| Crystal | E_g (eV) |
|---|---|
| La2Mn2Se2O3 | 1.38 |
| Ag2BaSiSe4 | 1.83 |